Table 3. Band gap of some solids
Material	$E_g$ (eV)
CuTaO3	2.23
CoTa2	0
LiTaO3	4.7
CrTa3S6	0